Measured properties

formula & method & value [muB/atom] \\
\hline
FePd3 (Pm-3m): Magnetic moment per average atom of Pd3Fe in the chemically disordered fcc phase (A1, Fm-3m, Fe0.25Pd0.75); the L12-ordered (Pm-3m) phase has 4.360 muB per four-atom FePd3 in the same table & experiment & 1.004 \\